compound, source, value [%]
"CoPt (P4/mmm, film, 4.2 K): Ballistic transport spin polarisation of CuPt-type (L11) CoPt at 4.2 K, 47 ± 3 %, unchanged within error from that of P4/mmm (L10) CoPt measured in the same study", measured, 47
"Al (Fm-3m): Relative change in atomic volume of Al on going from hcp to bcc at the transition, about 360-380 GPa (negative means bcc is denser)", measured, -0.8